Pb0.94Ge0.06Se ($E_g$ = 0.28 eV) is a narrow-gap material. With a bandgap of 2.49 eV, Cs₂CdGe₃Se₈ is a semiconductor. The accepted value for the bandgap of Tl₂Ge₂Se₅ is 2.0 eV. Take the bandgap of Na₂Ga₂GeS₆ to be around 3.29 eV. The conduction band of CuGe₂P₃ lies 0.9 eV above its valence band. Cu1.96Zn0.99Ge0.28Si0.74Se4 has a bandgap of around 1.86 eV.